Measured properties

compound	unit cell (measured)
ReB2 (P63/mmc, powder, hexagonal ReB2)	a = 2.899 Å
PrIn2Pd (I4mm)	a = 13.977 Å, c = 9.255 Å